Another example is iron ditelluride (FeTe2), with a band gap of around 0.92 eV.

BaFe2Se3 exhibits a band gap of approximately 0.25 eV.

The band gap in TlFeTe2 amounts to about 0.42 eV.

For SrCsFe4As4, the band gap is zero.

For Fe10Ti10O35, E_g = 2.5 eV.

Cs2FeAgCl6 (E_g = 1.55 eV) is a semiconductor.

Bi3Fe is a metal (E_g = 0 eV).

HoFe0.5Cr0.5O3 has a band gap of around 1.94 eV.

For NaFe(WO4)2, the band gap is around 2.3 eV.

The band gap of Tm(FeGe)2 is 0 eV, as it is metallic.